Table 7. Band gap of some solids
Material	Eg (eV)
CuAl0.5Ga0.5Se2	2.21
Cu3BiS3	1.2
Cu3TbS3	1.62
CuBiS2	1.65
CuB2O4	4.0
CuGaSnSe4	1.42